- Bi (C2/m): Shock pressure at which bcc Bi-V first appears as pressure rises past monoclinic C2/m Bi-II (seen at 2.5 GPa). The bcc phase coexists with a metastable phase, Bi-M, up to 4 GPa. This is a nanosecond, non-equilibrium onset: under static compression Bi-III intervenes and bcc forms only at 7.7 GPa: value (measured) 3 GPa
- Si3N4 (Fd-3m, powder): Volume compression of spinel Si3N4 under hydrostatic pressure, given as the zero-pressure bulk modulus B0 = -V dP/dV (positive: the cell shrinks), from a Birch fit to room-temperature volumes below 20 GPa with B0' fixed at 4; uncertainty 3 GPa: value (measured) 309 GPa
- SmVO4 (I41/amd, powder, zircon-type to scheelite-type, 300 K): onset of zircon to scheelite transition on compression: value (measured) 6.7 GPa
- SiO2 (P3121, 873 K): Adiabatic bulk modulus (Hill average) of quartz after heating changes it from trigonal alpha (P3121/P3221) to hexagonal beta (P6222/P6422), at 600 °C. An absolute value, not a difference; up from 38.17 GPa in the same crystal as alpha-quartz at 19 °C: value (measured) 58.36 GPa